Gap
- PtSn₄: 0 eV
- CdSnSCl₂: 2.87 eV
- SnTe: 0.18 eV
- Cu2.05Mn0.98Sn0.99Se4: 1.21 eV